Going from Ti0.993V0.007O2 to Zn3Pb3TeV2O14, the band gap rises from 3.18 eV to 3.68 eV. TmV2BiO8 is known to have a band gap of about 2.61 eV. It takes approximately 2.41 eV to lift an electron across the band gap of Pb2VO2(SeO3)2Cl.